Table 1. Band gap of some solids
Material	$E_g$ (eV)
CeSb2	0
CsSbS6	2.25